NiOOH
Band gap: 1.75 eV

KY(WO4)2
Band gap: 4.3 eV

SrCrO4
Band gap: 2.44 eV

Na2H3C3N3O4
Band gap: 5.06 eV

ZnV2O6
Band gap: 2.09 eV

BaZn(TeO3)Cl2
Band gap: 4.48 eV

Ga(IO3)3
Band gap: 3.94 eV

Bi3O4Cl
Band gap: 2.8 eV

C4H4N6O5
Band gap: 2.45 eV

NaNbO3
Band gap: 3.4 eV